## GaAs (F-43m): Linear coefficient (initial slope) of the GaAs-like longitudinal optical (LO) phonon frequency of AlxGa1-xAs in Al fraction x, in the fit to experiment 292.37 - 52.83x + 14.44x^2 cm-1; negative means the mode softens as Al is added
Experimental results
value: -52.83 cm-1 per unit Al fraction x